LuB2Ru3 is a metallic conductor, and has no bandgap.

Ruthenium diselenide (RuSe2) exhibits a bandgap of about 0.9 eV.